Some typical values of the band-gap energy are 0 eV for zirconium monosilicide (ZrSi), 2.05 eV for zirconium vanadate (ZrV2O7), 0 eV for ZrGeTe, 1.4 eV for NaZrCuS3, 2.1 eV for zirconium trisulphide and 0 eV for Pd2ZrIn.